YN
Band-gap energy: 1.5 eV

CH6BF4N3
Band-gap energy: 6.42 eV

Sr3SbN
Band-gap energy: 1.15 eV

CsHgNCl2O3
Band-gap energy: 3.1 eV

CuNi(CN)4
Band-gap energy: 2.7 eV

Na4SnS4
Band-gap energy: 3.25 eV